Experimental results

- GaSb (F-43m, 20 K): Ionisation energy of the shallow acceptor formed by Be on a Ga site in GaSb, measured upward from the valence-band maximum (dilute Be, hole densities of about 6e16 to 5e18 per cm3, uncertainty 2 meV): value (experimental) 16 meV
- AlN (P63mc, film): Approximate ionisation energy of the shallow (unrelaxed, non-DX) Si donor in wurtzite AlN, as depth below the conduction band edge; the donor is Si on the Al site, not on the N site: value (experimental) 70 meV
- CdSe (P63mc, film): Activation energy for thermal quenching, above about 120 K, of the photoluminescence band attributed to the Se vacancy (0.45 eV below the band gap): value (experimental) 162.3 meV
- GaSe (P63/mmc): Acceptor ionisation energy (level above the valence band top) in Zn-doped p-type GaSe with about 1e17 acceptors per cm3: value (experimental) 180 meV
- SiC (P63mc, 4-layer polytype): Second thermal ionisation energy of the sulfur double donor (+/2+) in 4H-SiC, as depth below the conduction band edge; the deeper of two reported levels: value (experimental) 570 meV
- Si (Fd-3m): Depth below the conduction-band minimum of the second donor level (+/2+) of substitutional Te in silicon: ground-state binding energy of singly ionised Te+, dilute limit (positive = below the band edge): value (experimental) 410.8 meV
- CuI (F-43m, film): Approximate acceptor binding energy of Se substituting for I in CuI: the level lies about 300 meV above the valence band maximum: value (experimental) 300 meV
- SiC (P63mc, 6-layer polytype, 1.3 K): Energy of the C-H bond-stretching mode of hydrogen on a vacant Si site (H bonded to one neighbouring C) in H-implanted SiC, seen as a strong luminescence line displaced this far below the no-phonon line at 1.3 K; dilute H, amount not given: value (experimental) 369 meV
- Al2GaN3 (P63mc, film): Thermal activation energy, from Hall data, of the donor attributed (not conclusively) to oxygen on the N site in Al0.67Ga0.33N with about 8e18 cm-3 O (positive = depth below the conduction band edge): value (experimental) 88 meV
- HfO2 (P21/c, powder): Effective ionisation (dissociation) energy of the shallow-donor state of interstitial muonium, the light analogue of interstitial H, in HfO2: 16(3) meV. It is a guide to the donor depth, positive meaning below the conduction band minimum, in the dilute single-atom limit. A deep atomic muonium state coexists with it: value (experimental) 16 meV
- GaAs (F-43m): Ionisation energy of the isolated Cd acceptor in GaAs (dilute limit): height of its ground level above the valence-band maximum, positive into the gap: value (experimental) 34.3 meV
- SiC (P63mc, 4-layer polytype): Ionisation energy of the As donor on the cubic (quasi-cubic) lattice site of 4H-SiC, positive below the conduction band edge; dilute As (implanted dose 1e14 cm-2), Si or C sublattice not stated: value (experimental) 127 meV
- CdSe (P63mc, 8 K): Rise of the free-exciton energy (band edge) of wurtzite CdSe when about 0.2% of Cd is replaced by Cr (x ≈ 0.002), doped minus undoped, at 8 K: value (experimental) 5.2 meV
- GaSb (F-43m, 80 K): Shift of the fundamental absorption edge to lower energy (positive = red shift) in GaSb doped with 1e14 Ni per cm3 (amount added), relative to undoped GaSb, at 80 K: value (experimental) 0 meV
- Sr2CuWO6 (I4/m): Dominant in-plane next-nearest-neighbour Cu-O-W-O-Cu exchange constant J2 (S = 1/2; negative is antiferromagnetic) of unsubstituted Sr2CuWO6 (Ba fraction x = 0), from inelastic neutron scattering; with all Sr replaced by Ba a susceptibility fit gives -10.0 meV: value (experimental) -9.5 meV
- AlGaAs2 (F-43m, 2 K): Valley-orbit splitting (magnitude) between the A1 and E states of the shallow, X-valley Te donor level in Al0.42Ga0.58As doped with 3e18 cm-3 Te, estimated from the measured ESR g-factor anisotropy: value (experimental) 20 meV
- BaSi2 (Pnma, film): Acceptor level of Al in Al-doped p-type BaSi2, as a depth above the valence band maximum (positive = inside the gap), from the temperature dependence of the hole concentration; Al content not stated: value (experimental) 140 meV
- FeRh (Pm-3m, film, 59 K): Energy (not a shift) of the middle peak in the Fe-projected phonon density of states of an antiferromagnetic (001) film under in-plane biaxial compression (c/a = 1.0057), at 59 K; the matching optical-branch minimum in unstrained bulk at room temperature is about 26 meV: value (experimental) 25.5 meV
- SiC (P63mc, 6-layer polytype, 1.3 K): Energy of the C-D bond-stretching mode of deuterium on a vacant Si site (D bonded to one neighbouring C) in D-implanted SiC, seen as a strong luminescence line displaced this far below the no-phonon line at 1.3 K; dilute D, amount not given: value (experimental) 274 meV
- Bi (R-3m, film): Band gap (positive = gap, negative = band overlap) fitted to Hall carrier density versus temperature, for a Bi/Sb superlattice of 7 A Bi / 0.7 A Sb with (0001) interfaces; the same fit, of limited absolute accuracy, gives -25 meV for a pure Bi film: value (experimental) 5 meV
- MgO (Fm-3m, film, 295 K): Exciton binding energy at the fundamental gap of rock-salt MgO with 32% of the Mg replaced by Zn, down nearly linearly from 85 meV in pure MgO: value (experimental) 60 meV
- FeSi2 (Cmce): Thermal activation energy of the Cr-related acceptor in p-type beta-FeSi2 (level above the valence band edge, positive into the gap), approximate, from Hall effect and resistivity: value (experimental) 85 meV
- CdTe (F-43m, film, 5 K): Band gap (first heavy-hole to first conduction subband) at 5 K of a (001) superlattice of 40.0 A HgTe wells (about 12 cation planes) and 36.0 A Cd-rich barriers (about 11 planes). The barriers are not pure CdTe but Hg(1-x)Cd(x)Te with mean x about 0.55: value (experimental) 190 meV
- Sb2Te3 (R-3m, 6-layer polytype, film, 2 layers): Gap opened in the topological surface states by coupling of the top and bottom surfaces of a (0001) sheet 2 quintuple layers thick (not the gap between bulk-like bands; it shrinks with thickness and nearly vanishes at 4 quintuple layers): value (experimental) 255 meV